Experimental results

formula & method & value [A] \\
\hline
U3Si (Pm-3m): Lattice constant c of tetragonal U3Si (I4/mcm, 16-atom cell, whose c corresponds to twice the cubic Pm-3m lattice constant) & experiment & 8.69 \\
SnO2 (P42/mnm, powder): Lattice constant c (along the octahedral chains) of the CaCl2-type (Pnnm) phase formed from rutile SnO2, at 13.6 GPa and room temperature (rutile at ambient pressure: c = 3.189 A) & experiment & 3.1443 \\
TiC (Fm-3m): Outward displacement of the nearest-neighbour Ti atoms around a carbon vacancy in TiC (positive is away from the vacancy), from a model of the EXAFS damping in TiC0.5 to TiC0.97 & experiment & 0.08 \\
WO3 (P4/ncc, powder, 1200 K): Lattice constant c of WO3 after the change to the P4/nmm phase, at 1200 K, against 7.8626 A for the doubled cell of the P4/ncc phase at 1100 K (the difference includes thermal expansion) & experiment & 3.9348 \\